Going from Co(IO3)2 to Tm(IO3)3, the band gap rises from 3.7 eV to 4.1 eV. It takes 3.5 eV to lift an electron across the band gap of ZnSnO3. E_g(Sr2ZnGe2O7) = 4.31 eV.